Tl3TaS4 is a semiconductor whose band gap is 2.6 eV.

SrTa2O6 (orthorhombic) is characterized by a band gap of 4.4 eV.

TaIrSn has a band gap of 2.4 eV.

For Ta3Al, the band gap is zero.

The band gap in CaTa4O11 amounts to 4.4 eV.

Consider CuTaO3, which has a band gap of 2.23 eV.